TlSe possesses a bandgap of 0.74 eV. The valence and conduction bands of GeS0.39Se0.61 are separated by 1.33 eV. Ba₃Ta₂Se₉ ($E_g$ = 1.6 eV) is a semiconductor. For AgInSe₂, the bandgap is 1.23 eV. Pb₂NbO₂(SeO₃)₂Cl exhibits a bandgap of around 3.67 eV. The bandgap in Li₂HgGeSe₄ amounts to approximately 2.27 eV.